Ag₂MnSnS₄ exhibits a band gap of 2.0 eV.

AgPbSbS₃ is a semiconductor. Its band gap is 1.5 eV.

E_g(Ag₂Mo₃Te₃O₁₆) = 2.85 eV.

Silver chromium diselenide (AgCrSe₂) (E_g = 0.5 eV) is a semiconductor.

Cs1.96K0.04AgBiBr6 and silver(I) chromate (Ag₂CrO₄) have band gaps of 1.75 and 1.8 eV, respectively.